According to lab measurements, TbZnNi (P-62m) has a unit cell of a = 7.04 Å, c = 3.78 Å.